Band-gap energy
- Cu3AsSe4 (I-42m): 0.88 eV
- CuCrSnSe4: 0.5 eV
- CuGaS0.5Se1.5: 1.87 eV
- CuCr2S4: 0 eV
- BiCuSeO: 0.8 eV
- YbCuAl: 0 eV